The bandgap is 2.2 eV for RbSmGeSe4, 0 eV for Sm, 1.29 eV for Cs2SnI5.28Br0.72, 1.55 eV for Sn2SbS1.5Se0.5I3, 2.0 eV for Li2ZnSnSe4 and 0 eV for U3Au3Sn4.